The valence and conduction bands of PbTa₄O₁₁ are separated by 3.8 eV.

Take the bandgap of Sr1.3Pb0.7GeSe4 to be approximately 1.65 eV.

Pb₃Sb₈S₁₅'s bandgap is around 1.6 eV.

The bandgap is 1.48 eV in Pb₉Sb₂₂S₄₂, against 0.46 eV in Ca₂Pb.

Another example is RbPb₂Nb₃O₁₀, with a bandgap of 2.6 eV.